| Material | Forbidden gap (eV) |
|---|---|
| Sm4GaSbS9 | 2.23 |
| CsSbS6 | 2.25 |
| Li3Sb (hexagonal) | 1.0 |
| KSnSb | 0.54 |